Band gap
- V2PO5: 0.48 eV
- NaAl(MoO4)2: 4.5 eV
- K4Nb6O17: 3.3 eV
- AgCrO2: 1.68 eV